Te2Pd
Band gap: 0 eV

cerium sesquitelluride (Ce2Te3)
Band gap: 1.2 eV

indium sesquitelluride
Band gap: 1.0 eV

K2ZnTe2
Band gap: 3.0 eV

Tl5Te3
Band gap: 0 eV

Ta3Pd3Te14
Band gap: 0 eV